YVO₄ is characterized by a band gap of about 3.7 eV.

Al₁₀V is a metal (Eg = 0 eV).

V₁₁Ge₈ is a metal, with no band gap.

What is the band gap of V₂O₅? It is 2.24 eV.

LaVO₃ is characterized by a band gap of approximately 1.1 eV.

What is the band gap of VH0.5? It has none, as it is a metal.